Experimental results

[measured] LaAgSb2 (P4/nmm, powder, along c): Linear compressibility along the c axis, -(1/c) dc/dP, in the zero-pressure limit under hydrostatic pressure at room temperature (positive means c shrinks): value = 0.81 1e-3 1/kbar